The forbidden gap of W3Os is 0 eV, as it is metallic.

For W5SiB2, the forbidden gap is zero.

The accepted value for the forbidden gap of Ba2CaWO6 is 3.6 eV.

How wide is the forbidden gap in NiWO4? It's about 2.97 eV.

For Cu2WO4, the forbidden gap is about 1.97 eV.

NaLa(WO4)2's forbidden gap is around 4.07 eV.

For RhW, the forbidden gap is zero.

The accepted value for the forbidden gap of RbCu2VS4 is around 1.45 eV.

CuV2S4 is a metal (Eg = 0 eV).

ScV0.3P0.7O4 (Eg = 3.94 eV) is a wide-gap material.